Table 2. Band gap of some solids
Material	$E_g$ (eV)
AgCdAsS3	2.2
InAs0.66P0.34	0.7
In0.91Ga0.09As	0.47
Cs2SnAs2Se9	1.45
NbAs2	0
SbAs	0
InAs	0.36
AgAsS2	2.08
LiAsSe2	1.06
V3AsN	0